The bandgap in LaS₃Y amounts to 2.0 eV.

SrTb₂S₄ is known to have a bandgap of 2.88 eV.

What is the bandgap of CuS₂? It has none, as it is a metal.

HgBi₂S₄ is a semiconductor whose bandgap is about 1.41 eV.

The bandgap in Mo₆S₃Br₆ amounts to 1.64 eV.

The bandgap in MgYb₂S₄ amounts to about 2.5 eV.